The bandgap of Mn₂Ga₂S₅ is 1.58 eV. Manganese germanium nitride is a semiconductor with a bandgap of 2.5 eV.